| Material | Eg (eV) |
|---|---|
| Ga0.999Eu0.001N | 3.39 |
| EuIr4In2Ge4 | 0.26 |
| LaS0.513Se0.487F | 2.35 |
| AlF3 | 11.0 |